The conduction band of AgIn(WO4)2 lies 3.12 eV above its valence band. How wide is the bandgap in ZnBi2O6? It's approximately 1.8 eV. Consider TaO2F, which has a bandgap of 4.1 eV. The valence and conduction bands of CuCo2O4 are separated by approximately 1.38 eV. Ba3GeO possesses a bandgap of about 0.58 eV. Consider InGaZnO4, which has a bandgap of 3.5 eV.